The band gap of CuS2 is 0 eV, as it is metallic.

Another example is CuInTe2, with a band gap of about 0.95 eV.

Cu2CdGeS3.2Se0.8 is a semiconductor whose band gap is 1.88 eV.

Cu is a metallic conductor, and has no band gap.